KBiSe₂ (alloy)'s band gap is 0.84 eV.

The valence and conduction bands of CuSbPbS1.5Se1.5 are separated by 1.06 eV.